Table 1. Gap of some solids
Material	Eg (eV)
lanthanum oxide iodide (LaOI)	4.82
LaInPt	0
La3Se4	0
LaTmS3	1.6